For CsLaGeS4, the bandgap is 3.6 eV. Take the bandgap of CsBiGeS4 to be approximately 2.28 eV. Ge0.825Sn0.175's bandgap is 0.38 eV. Co2Ge is metallic, so its bandgap is 0 eV.